Strontium metaniobate (SrNb2O6) is a wide-gap material. Its energy gap is 4.18 eV.

Niobium disulphide is a metallic conductor, and has no energy gap.